Pt3Te4 has no band gap: it is a metal. MnCdTe2 is a semiconductor. Its band gap is about 2.1 eV. Consider Ge30P16Te8, which has a band gap of 0.62 eV. RuSb2Te is a semiconductor whose band gap is 1.2 eV. For Ce2TeO2, the band gap is 2.1 eV. EuTe is a semiconductor. Its band gap is 2.0 eV. The band gap in Bi1.5Sb0.5Te1.7Se1.3 amounts to 0.24 eV. Consider Li2SnTeO6, which has a band gap of around 4.0 eV. For Ga2Se0.6Te2.4, $E_g$ = 1.2 eV. The accepted value for the band gap of SiSbTe3 is about 0.6 eV.